| Compound | $E_g$ (eV) |
|---|---|
| LiMgP0.83V0.17O4 | 3.9 |
| Li0.016Ni0.984O | 3.85 |
| K0.8Ti1.73Li0.27O4 | 3.79 |
| LiGa0.55In0.45Te2 | 1.84 |
| lithium iodide (LiI) | 6.1 |
| Li2CoSn3S8 | 1.36 |